| Compound | E_g (eV) |
|---|---|
| lanthanum(III) fluoride | 9.7 |
| LaS0.513Se0.487F | 2.35 |